The band gap is 0 eV for Nb3Be2, 0 eV for Nb21S8, 3.15 eV for Pb2Nb2Se4O15, 3.41 eV for Pb3MgNb2O9, 0 eV for Nb2B5, 0 eV for Nb2P5, 1.8 eV for SrNbO2N, 0 eV for Nb2Pt, 3.0 eV for LiBi4Nb3O14 and 4.93 eV for HoNbO4.